Barium yttrium tantalate (Ba₂YTaO₆) has an energy gap of approximately 4.6 eV.

With an energy gap of 3.1 eV, Ba0.6Sr0.4TiO3 is a wide-gap material.